PbO2
Band gap: 1.7 eV

ZnTiO3
Band gap: 3.1 eV

CuRhO2
Band gap: 1.9 eV

Bi2ClIO2
Band gap: 1.86 eV

BaLa4Ti4O15
Band gap: 3.85 eV

Bi4Cl3IO4
Band gap: 2.24 eV

NH4Zn2BO3Cl2
Band gap: 6.53 eV

Li2O
Band gap: 8.0 eV

KTaO3 (perovskite)
Band gap: 3.57 eV

CsB3O5
Band gap: 7.42 eV